What is the band gap of Ba2ZnS3? It is 3.18 eV.

The band gap in palladium phosphide sulfide (PdPS) amounts to 1.4 eV.

With a band gap of approximately 2.01 eV, Ag6PS5Cl is a semiconductor.

For LuMo6S8, the band gap is zero.